LaRhSb
Band gap: 0 eV

RhMo
Band gap: 0 eV

URh2Ge2
Band gap: 0 eV

Rh4Sn13Sr3
Band gap: 0 eV

URhSi
Band gap: 0 eV

PRhTa
Band gap: 0 eV

Ta3Rh
Band gap: 0 eV

CrAsRh
Band gap: 0 eV

GeRh
Band gap: 0 eV

LuRhO3
Band gap: 2.2 eV